Sr₂TaInO₆ possesses a band gap of 3.84 eV.

CsNbWO₆ has a band gap of approximately 3.5 eV.

How wide is the band gap in CdLa₂O₂Se₂? It's around 3.3 eV.

Al0.2Ga1.8O3 (E_g = 4.79 eV) is a wide-gap material.